How wide is the band gap in KZn2BO3Br2? It's around 5.93 eV. The band gap of Cu6Si6O24H12 is 3.8 eV.